BaSnS2
Bandgap: 2.4 eV

Ba4Hf1.056Zr2.944S12
Bandgap: 1.88 eV

CoNb3S6
Bandgap: 0 eV

SnS1.88Se0.12
Bandgap: 2.01 eV

Cs2Sb2Sn3S10
Bandgap: 2.34 eV

SbSI
Bandgap: 1.84 eV